The bandgap is 1.82 eV for Zn0.11Cd0.89Se and 2.69 eV for PbVO2(SeO3)F.